Os4Al13 is a metallic conductor, and has no energy gap.

What is the energy gap of BaAl2B2O7? It is 6.19 eV.